Ag2SnSe3
Energy gap: 0.81 eV

AgLaSiS4 (P21/c)
Energy gap: 3.33 eV

AgHgAsS3
Energy gap: 1.9 eV

AgInO2
Energy gap: 1.92 eV

AgTe
Energy gap: 0.73 eV

Ag6PS5Cl
Energy gap: 2.01 eV